| compound | unit cell, experimental |
|---|---|
| Cu3NbS3.2Se0.8 (P-43m) | a = 5.53 Å |
| Ni3Se4 (C2/m, powder) | c = 6.19 Å |
| C52H32N6 (P-1, 295 K) | a = 8.65 Å, b = 8.87 Å, c = 14.32 Å |
| ZrSiO4 (I41/amd) | a = 6.61 Å, c = 5.98 Å |
| GdMg2 (Fd-3m) | a = 8.55 Å, 26.0 Å³ per atom |
| GdTiFe11 (I4/mmm) | c = 4.79 Å |
| Ca2BeSi2O7 (P-421m) | a = 7.43 Å, c = 5 Å, 11.5 Å³ per atom |
| TmMgPb (I4/mmm, powder, 295 K) | a = 4.37 Å, c = 15.84 Å |
| C2H3O2N5 (P212121, 293 K) | a = 3.61 Å, b = 9.3 Å, c = 14.06 Å, 9.8 Å³ per atom |
| Al0.826In0.17Ga0.004N (P63mc) | a = 3.18 Å, c = 5.1 Å |
| Ba6(NiO3)5 (R32) | a = 9.89 Å, c = 12.87 Å |
| Cu3Ge (Pmmn, film) | a = 4.2 Å |
| Nd2TeO2 (I4/mmm, powder) | a = 4.03 Å, c = 12.79 Å |
| C12H17NO3S (P1, 296 K) | 9.5 Å³ per atom |
| ScFeGe (P-62m) | a = 6.55 Å |
| Sr2GaGeN (P21/m, 173 K) | a = 6.88 Å, b = 4.04 Å, c = 8.68 Å |
| CaTiN2 (Pmmn, 293 K) | a = 3.61 Å, b = 3.94 Å, c = 7.54 Å, 13.4 Å³ per atom |
| WS2 (P63/mmc, monolayer, 2H monolayer) | a = 3.16 Å |
| NaMnC3N3O (P21/c, 300 K) | 16.7 Å³ per atom |
| PdTe2 (P-3m1) | a = 4.03 Å, c = 5.12 Å |
| Dy2S2O (P21/c) | 19.3 Å³ per atom |
| Ni3B7IO13 (F-43c) | a = 12.04 Å, 9.1 Å³ per atom |
| HfB (Pnma) | a = 6.52 Å, b = 3.22 Å |
| CoC2O6N10H14Cl2 (P21/c, 173 K) | 9.9 Å³ per atom |
| CrP (Pnma) | a = 5.37 Å, b = 3.13 Å, c = 5.94 Å, 12.5 Å³ per atom |
| AgBiSe2 (Fm-3m, 298 K) | a = 5.83 Å |
| CeNiSnH (Pna21) | a = 7.24 Å, b = 8.45 Å, c = 4.4 Å, 16.8 Å³ per atom |
| In0.99003Sn0.00997 (I4/mmm, 78 K) | c = 4.95 Å |
| SmMn2Ge0.4Si1.6 (I4/mmm) | a = 3.99 Å, c = 10.56 Å |
| CsSO4 (P21/c) | 18.2 Å³ per atom |
| Li7Sn2 (Cmmm) | a = 9.8 Å, b = 13.8 Å, c = 4.75 Å, 17.8 Å³ per atom |
| SrFe0.85Ge0.15O2.79 (Pm-3m) | a = 3.9 Å |